| compound | unit cell, measured |
|---|---|
| Ba2Br2O (Ibam, powder) | a = 7.27 Å, b = 13 Å, c = 6.59 Å |
| Ba3AlP3 (Cmce, 200 K) | b = 6.74 Å |
| Ti0.96Cu0.04O2 (I41/amd) | a = 3.79 Å, c = 9.54 Å |
| Rb2Mo3SO13 (P21/c) | 16.2 Å³ per atom |
| UH4C5N2O7 (P21/c, 173 K) | 10.9 Å³ per atom |
| BaNd2CuO5 (P4/mbm) | a = 6.7 Å, c = 5.82 Å, 14.5 Å³ per atom |
| NbCo2Sn (Fm-3m) | a = 6.15 Å, 14.6 Å³ per atom |
| SiO2 (C2/m) | 20.4 Å³ per atom |